It takes approximately 3.87 eV to lift an electron across the band gap of Cs2SnCl5.6Br0.4. BiTeCl is a semiconductor. Its band gap is 0.7 eV.